Table 7. Band-gap energy of some solids
Material	Eg (eV)
K₂Cd₂Te₃	1.93
Cd0.9Zn0.1Te	1.57
ZnCd₃O₄	2.8
cadmium diphosphide (CdP₂)	2.02